Nickel fluoride is known to have a gap of 9.0 eV. NiMn is metallic, so its gap is 0 eV. LaNi2 has no gap: it is a metal. It takes 0.27 eV to lift an electron across the gap of tantalum nickel sulfide. With a gap of 2.0 eV, Ni(CN)2 is a semiconductor. Potassium nickel trifluoride (KNiF3) is an insulator whose gap is about 6.2 eV.